The conduction band of BaSnO3 lies 3.1 eV above its valence band. Y2O2Bi is a metal (E_g = 0 eV). The band gap in BeO amounts to 10.6 eV. What is the band gap of GeO2 (rutile)? It is 4.68 eV. Going from BaSrTa2(NO2)2 to Sr2Nb2O7, the band gap rises from 1.95 eV to 3.9 eV.